{"formula": "InN (P63mc, at 295 K, by optical absorption, on a film)", "source": "experimental", "temperature slope of the gap [meV/K]": -0.243}